| Material | Energy gap (eV) |
|---|---|
| Ba2YTaO6 | 4.6 |
| TiBe2 | 0 |
| Be0.6Zn0.4O | 5.01 |
| NbBe2 | 0 |
| RhBe2 | 0 |
| Be13Eu | 0 |
| BeSe | 4.2 |
| Be2SiO4 | 8.5 |
| KBe2BO3F2 | 8.43 |
| Cd0.9Be0.1Te | 1.72 |